Band gap
- LiMgP: 2.43 eV
- lithium hexathiohypodiphosphate: 3.74 eV
- lithium magnesium germanate: 5.47 eV
- LiMgVO4: 3.43 eV
- Cs2LiVO4: 3.7 eV
- Li6PS5Cl: 3.88 eV
- Li0.2Na0.8AsSe2: 1.57 eV
- LiEuAsS3: 2.0 eV
- Li2SnTeO6: 4.0 eV
- Li2Pd3B: 0 eV